The band gap is 4.0 eV for As2O3 and 2.2 eV for AgCdAsS3.